Some typical values of the band gap are 2.5 eV for Pb2.2Sn0.8O4, 2.3 eV for uranyl oxide (UO3), 1.93 eV for SrBi2O6, 2.77 eV for Sr2CoGe2S6O, 4.95 eV for NaH3(SeO3)2 and 3.28 eV for erbium orthochromite.